PbS0.5Se0.5 is known to have a band gap of around 0.33 eV. The conduction band of Hg₄BiSe₂Cl₅ lies 2.53 eV above its valence band. The valence and conduction bands of CdIn₂Se₂S₂ are separated by 1.95 eV. The conduction band of Tl₆SeI₄ lies 1.86 eV above its valence band.